| composition | unit cell, experimental |
|---|---|
| HfN (Fm-3m, film) | a = 4.524 Å |
| Pb0.7Sn0.3Se (Fm-3m) | a = 6.091 Å |